Experimental results

formula, source, NMR chemical shift [ppm]
"MoS2 (P63/mmc, relative to aqueous Na₂MoO₄, by magic-angle-spinning NMR, on 160-layer particles, for Mo)", experimental, -1230
"BaF2 (Fm-3m, relative to CFCl₃, by magic-angle-spinning NMR, for F)", experimental, -14